Iron(III) oxychloride (FeOCl) is a semiconductor. Its band gap is 1.9 eV. Rb2CuCl2Br2 has a band gap of about 1.88 eV.